| Material | Eg (eV) |
|---|---|
| SiO2 | 9.0 |
| Ba0.42Sr0.58Si2 | 1.17 |
| Cu2.03Zn1.04Ge0.66Si0.31Se4 | 1.47 |
| Sr3MgSi2O8 | 5.96 |
| (K3I)SmB12(GaS4)3 | 2.35 |
| CsCdSmSe3 | 2.47 |
| Sm4GaSbS9 | 2.23 |
| Sm(FeGe)2 | 0 |
| SmHfO2N | 2.85 |
| Sm2CuO4 | 1.2 |